Measured properties

- LiF (Fm-3m): Temperature derivative of the bulk modulus, dK/dT, fitted to unit-cell volumes measured up to 37 GPa and 1000 K. It equals K^2 times the pressure derivative of the volume thermal expansion coefficient, so the negative sign means expansion falls as pressure rises (same fit: zero-pressure volume expansion coefficient 1.05e-4 1/K, K0 = 73 GPa): value (experimental) -0.025 GPa/K